Experimental results

- Ti5.064Si2.464Al0.472 (P63/mcm): unit cell (experimental) a = 7.495 Å, c = 5.171 Å
- Ni4N (Pm-3m, film): unit cell (experimental) a = 3.72 Å
- Li9S3N (Pm-3m): unit cell (experimental) a = 5.515 Å
- SrCdPt (Pnma, 298 K): unit cell (experimental) a = 7.575 Å, b = 4.477 Å, c = 8.638 Å, 24.41 Å³ per atom
- Ta4N5 (I4/m): unit cell (experimental) a = 6.835 Å, c = 4.272 Å
- SiPbO3 (P2/c): unit cell (experimental) 14.79 Å³ per atom
- LaAuO3 (Pbcm): unit cell (experimental) a = 4.034 Å, b = 13.073 Å, c = 5.695 Å, 15.02 Å³ per atom
- ScAuSn (F-43m): unit cell (experimental) a = 6.419 Å
- TiInAu2 (Fm-3m): unit cell (experimental) a = 6.527 Å, 17.38 Å³ per atom
- Ba2YRuO6 (Fm-3m, powder, 295 K): unit cell (experimental) a = 8.333 Å
- Al67Cu11.5W21.5 (I4/mmm): unit cell (experimental) a = 3.73 Å, c = 8.38 Å
- B12P2 (R-3m, powder): unit cell (experimental) a = 5.989 Å, c = 11.859 Å
- CuP2O6 (C2/c): unit cell (experimental) 11.86 Å³ per atom
- La2Si3Ni (P6/mmm): unit cell (experimental) a = 4.071 Å, c = 4.374 Å
- Mn3GaC (Pm-3m, 295 K): unit cell (experimental) a = 3.894 Å
- CsP(HO2)2 (P21): unit cell (experimental) a = 7.904 Å, b = 6.316 Å, c = 4.895 Å
- Mg3BH3O3F3 (P63/m): unit cell (experimental) a = 8.86 Å, c = 3.102 Å, 8.11 Å³ per atom
- KSmGeSe4 (P21, 298 K): unit cell (experimental) 28.80 Å³ per atom
- NaYSiO4 (Pna21): unit cell (experimental) a = 11.135 Å, b = 5.128 Å, c = 6.393 Å, 13.04 Å³ per atom
- Nd4Ni3O8 (I4/mmm): unit cell (experimental) a = 3.915 Å, c = 25.295 Å, 12.92 Å³ per atom
- TiGaNi2 (Fm-3m): unit cell (experimental) a = 5.88 Å, 12.71 Å³ per atom
- CoS (P63/mmc): unit cell (experimental) a = 3.377 Å, c = 5.15 Å, 12.72 Å³ per atom
- PbTe (Fm-3m): unit cell (experimental) a = 6.466 Å
- SbCl2O2F6 (P-1, 120 K): unit cell (experimental) 17.05 Å³ per atom